Ce7Rh3 is a metal, with no forbidden gap.

RhSe3's forbidden gap is around 0.7 eV.

Nb3Rh is metallic, so its forbidden gap is 0 eV.

The forbidden gap of YbRh2Si2 is 0 eV, as it is metallic.

The forbidden gap of AgRhO2 is 1.7 eV.

Consider NaRhO2, which has a forbidden gap of 1.8 eV.